Some typical values of the forbidden gap are 2.39 eV for CrNbO₄, 3.1 eV for CsMoO₃(IO₃), 2.3 eV for UO₃, 3.75 eV for Zn₂Te₃O₈, 3.3 eV for CdLa₂O₂Se₂ and 3.6 eV for Zn(OH)F.